Some typical values of the energy gap are 0 eV for TaFe2, 0 eV for EuFe2P2, 0 eV for FeTi, 1.83 eV for CaFeSeO (Pnma), 1.38 eV for In2FeS4 and 2.21 eV for GdFeO3.